The bandgap is 1.6 eV for Pb3Sb8S15, 0 eV for Ag3Sb, 0.98 eV for IrSb2, 2.41 eV for Gd4GaSbS9, 2.71 eV for Bi3SbO7 and 0 eV for Nb3Sb.